Consider chromium(III) tantalate (CrTaO4), which has a bandgap of 2.82 eV. Tantalum monoboride is a metal, with no bandgap. The accepted value for the bandgap of BaTa2V2O11 is 2.36 eV. It takes about 3.35 eV to lift an electron across the bandgap of cadmium pyrotantalate (Cd2Ta2O7). K7TaAs4 has a bandgap of 1.8 eV. TaPbS2 is a metal, with no bandgap. What is the bandgap of TaAgSe2O7? It is 3.55 eV. Hg2Ta2O7 exhibits a bandgap of 1.8 eV. With a bandgap of about 4.81 eV, Sr4Ta2O9 is a wide-gap material. The bandgap of tantalum tetratelluride is 0 eV, as it is metallic.